Gap
- copper manganese tin sulfide (Cu2MnSnS4): 1.59 eV
- copper(I) ferrite: 1.5 eV
- Rb2Gd4Cu4S9: 1.94 eV
- Cu3YS3: 1.78 eV
- DyMo6S8: 0 eV
- MgDy2S4: 2.38 eV
- Ba2DySbO6: 4.52 eV
- Lu0.5Dy0.5VO4: 3.64 eV
- CsZnDyTe3: 2.12 eV
- dysprosium(III) oxide (Dy2O3): 5.0 eV